silicon arsenide
Band gap: 1.45 eV

In3As1.989P1.011
Band gap: 0.7 eV

AgAsSe2
Band gap: 0.9 eV

Th3As4
Band gap: 0.43 eV

In0.821Ga0.179As
Band gap: 0.54 eV

Rb7NbAs4
Band gap: 1.8 eV

CrAsRh
Band gap: 0 eV

gallium monoarsenide
Band gap: 1.42 eV

cadmium silicon arsenide
Band gap: 1.55 eV

CeRu4As12
Band gap: 0.1 eV